ferric iodate (Fe(IO₃)₃)
Bandgap: 2.1 eV

LiIn(IO₃)₄
Bandgap: 4.27 eV

arsenous iodide
Bandgap: 2.08 eV

Cs₃ZnI₅
Bandgap: 4.33 eV

CuTe₂I
Bandgap: 1.2 eV

mercuric bromoiodide (HgIBr)
Bandgap: 2.7 eV